ZrIrSb
Band gap: 1.9 eV

Tc2Zr
Band gap: 0 eV

Zr2.86N3.52O0.48
Band gap: 1.75 eV

OsZrP
Band gap: 0 eV

ZrSe2
Band gap: 1.2 eV

AsOsZr
Band gap: 0 eV